For Cs₂KBiCl₆, the band gap is about 3.35 eV. Cs2SnCl2.68Br3.32 has a 3.55 eV band gap.